CeRh3B2
Band gap: 0 eV

Rh2Ga9
Band gap: 0 eV

Rh17S15
Band gap: 0 eV

RhSeCl
Band gap: 1.4 eV

Rh7B3
Band gap: 0 eV

CeRh
Band gap: 0 eV